Bi₂Pd(SeO₃)₄ is characterized by a band gap of approximately 2.06 eV.

Pd₁₇Se₁₅ is metallic, so its band gap is 0 eV.

What is the band gap of Pd₂Se? It has none, as it is a metal.

Pd₂SnU₂ is a metallic conductor, and has no band gap.

Palladium monotelluride (PdTe) is metallic, so its band gap is 0 eV.

Pd₂ZrAl is a metal, with no band gap.